Triniobium octachloride's forbidden gap is 1.12 eV. The forbidden gap of NbRuB is 0 eV, as it is metallic. Nb21S8 is a metallic conductor, and has no forbidden gap. What is the forbidden gap of Nb4N3? It has none, as it is a metal.